formula & method & unit cell \\
\hline
Na2FeCoF7 (C2/c, 293 K) & experiment & 12.75 Å³ per atom \\
C9H8O2S (P-1, 293 K) & experiment & 10.18 Å³ per atom \\
K2S2O5 (P21/m) & experiment & 17.50 Å³ per atom \\
CCl3 (Pnma, 296 K) & experiment & a = 11.549 Å, b = 10.182 Å, c = 6.4 Å, 23.52 Å³ per atom \\
C8H10MnO12 (P-1, 298 K) & experiment & 9.78 Å³ per atom \\
LuB2Os3 (P6/mmm) & experiment & a = 5.455 Å, c = 3.064 Å, 13.16 Å³ per atom \\
CuH16C6S2N8Cl2O2 (P21/c, 298 K) & experiment & 10.73 Å³ per atom \\
MgCu3H6Cl2O6 (P-3m1, 293 K) & experiment & a = 6.273 Å, c = 5.747 Å, 10.88 Å³ per atom \\
Li0.06Sc0.9Fe0.1F3 (Pm-3m, cubic ReO3-type with Li at the A-site) & experiment & a = 3.999 Å \\
Ni3TeMo2O11 (C2/m, 293 K) & experiment & 12.08 Å³ per atom \\
CaGe2O5 (P-1) & experiment & 11.35 Å³ per atom \\
ZnH4N2O8 (P21/c) & experiment & 9.81 Å³ per atom \\